Some typical values of the bandgap are 3.02 eV for InGaZn9O12, 8.0 eV for Li2O, 4.3 eV for Te2P2O9, 2.7 eV for CeTi2O6, 4.0 eV for La2NiO4 and 3.9 eV for Ag2Ta4O11.